Laboratory data

- MgCO3 (R-3c, powder): Pressure derivative of the volume thermal expansion coefficient of magnesite at constant temperature, (dα/dP)_T, from P-V-T data up to 8.6 GPa and 1285 K fitted with K0' fixed at 4 (K0 = 103 GPa); negative means that the expansion coefficient falls under compression: value (measured) -1.81 1e-6 1/(K GPa)